compound & method & magnetic order \\
\hline
CrGa4 (Im-3m, by magnetic susceptibility) & experiment & none \\
Cr2Te3 (P-31c, hexagonal NiAs-derived with ordered Cr vacancies) & experiment & ferromagnetic \\
Mn5Si3 (Cmcm, orthorhombic AF2 phase) & experiment & antiferromagnetic \\
Dy2InNi2 (Cmmm, of the Dy moments, down to 1.9 K, by magnetic and heat-capacity measurements, for Dy) & experiment & antiferromagnetic \\
LuCo2 (Fd-3m) & experiment & none \\
YFe2 (Fd-3m) & experiment & ferromagnetic \\
Mn4N (Pm-3m, at 300 K, by neutron diffraction) & experiment & ferrimagnetic \\
LiEu4(BN2)3 (Im-3m, by magnetic susceptibility) & experiment & ferromagnetic \\
NaCoO2 (R-3m, down to 1.3 K, by muon spin rotation and NMR, on a powder) & experiment & none \\
Cr2O3 (R-3c, with k = (0, 0, 0)) & experiment & antiferromagnetic \\
Ge2Ho2Mg (P4/mbm, at low temperature) & experiment & antiferromagnetic \\
TbAsO4 (I41/amd, by optical absorption spectroscopy, on a single crystal, at low temperature) & experiment & antiferromagnetic \\
Sm(FeGe)2 (I4/mmm, of the Sm moments, down to 1.8 K, by magnetisation and heat capacity, on a single crystal, for Sm) & experiment & antiferromagnetic \\
ErGaPt (Pnma, in a sine-modulated pattern, at 1.5 K, by neutron diffraction) & experiment & antiferromagnetic \\
GdCo2Ge2 (I4/mmm, of the Gd moments, incommensurate, with k = (0, 0, 0.931), by magnetic x-ray scattering, on a single crystal, at low temperature, for Gd) & experiment & antiferromagnetic \\
FeSO4 (Cmcm) & experiment & antiferromagnetic \\
CoSi (P213, down to 5.5 K, by vibrating-sample magnetometry, on single crystals) & experiment & none \\
LaMnSbO (P4/nmm, in a C-type pattern, at 1.5 K, by neutron diffraction, on a powder) & experiment & antiferromagnetic \\
YCo2 (Fd-3m, an exchange-enhanced Pauli paramagnet) & experiment & none \\
CuCr2Se4 (Fd-3m, cubic normal spinel) & experiment & ferromagnetic \\
TbGa (Cmcm, by neutron diffraction, at low temperature) & experiment & ferromagnetic \\
NdPt2Si2 (P4/nmm, on a single crystal, at low temperature) & experiment & antiferromagnetic \\
Mn0.85Zn0.15WO4 (P2/c, wolframite, monoclinic P2/c, 1.5 K) & experiment & antiferromagnetic \\
Ho3ScO6 (R-3, with spins at 120° on the equilateral triangles, at 1.6 K, by neutron diffraction, on a powder) & experiment & antiferromagnetic \\
Cr2WO6 (P42/mnm, with ferromagnetic Cr bilayers stacked antiparallel along c, at 4 K, by neutron diffraction, on a powder) & experiment & antiferromagnetic \\
C2CoDy (Amm2, of the Dy moments, for Dy) & experiment & ferromagnetic \\
NiS (R3m) & experiment & none \\
EuGeAu (Imm2, by magnetic susceptibility, at low temperature) & experiment & ferromagnetic \\
PrMg2 (Fd-3m, by neutron diffraction, on a polycrystal) & experiment & ferromagnetic \\
ErCuSi (P63/mmc, at low temperature) & experiment & antiferromagnetic \\
O3OsSr (Pnma) & experiment & none \\
BCU (Cmcm, down to 4.2 K, by magnetic susceptibility) & experiment & none \\